| Compound | E_g (eV) |
|---|---|
| ThPS | 0 |
| AgTh2 | 0 |
| Fe2TiO4 | 2.12 |
| Y4Ti(SeO)4 | 0.32 |
| FeTi | 0 |
| BaBi4Ti4O15 | 3.3 |